The conduction band of CdSiAs₂ lies 1.55 eV above its valence band.

How wide is the band gap in Ge0.8Si0.2? It's 0.86 eV.

Ba₈Si₄₆ has no band gap: it is a metal.

What is the band gap of FeSi₄P₄? It is 1.18 eV.

E_g(SiSn₂S₄) = 2.0 eV.

Cu2.10Zn1.02Ge0.77Si0.20Se4 is characterized by a band gap of about 1.41 eV.